TlSbP2Se6 is known to have a band gap of 1.68 eV.

What is the band gap of NbPRh? It has none, as it is a metal.

The conduction band of ScV0.3P0.7O4 lies around 3.94 eV above its valence band.

V2PO5 has a 0.48 eV band gap.

The valence and conduction bands of P (black) are separated by 0.3 eV.

TlSbP2S6 has a band gap of approximately 2.34 eV.